For C2ReW, the forbidden gap is zero. HfRe2 is a metallic conductor, and has no forbidden gap. Ce2Re3Si5 is a metal (E_g = 0 eV). RbGeCl3 has a 3.9 eV forbidden gap. E_g(RbSb) = 0.88 eV. How wide is the forbidden gap in RbEr2AsS7? It's 2.42 eV. Rb2Cr3As3 is a metal, with no forbidden gap. RbTb2CuSe4 exhibits a forbidden gap of 1.62 eV. The forbidden gap in Rb2Te amounts to about 3.3 eV. Rb2TeI6's forbidden gap is 1.43 eV.